For zinc germanium dinitride (ZnGeN2), Eg = 3.3 eV. The conduction band of Zn2NCl lies 3.21 eV above its valence band. Sr(ZnN)2 is known to have a band gap of approximately 1.6 eV. BTON (BaTaO2N) is a semiconductor whose band gap is about 1.8 eV.